Values from experiment

According to lab measurements, C10H11O3 (C2, 293 K) has a unit cell of 8.90 Å³ per atom.
In the laboratory, CdHg(SCN)4 (I-4) shows a unit cell of c = 4.218 Å.
According to lab measurements, Ti2V3 (Im-3m) has a unit cell of a = 3.141 Å.
In the laboratory, LiEuPSe4 (Ama2) shows a unit cell of a = 10.559 Å, b = 10.415 Å, c = 6.492 Å.